| Crystal | E_g (eV) |
|---|---|
| UPd2Sn | 0 |
| Ge0.946Sn0.054 | 0.61 |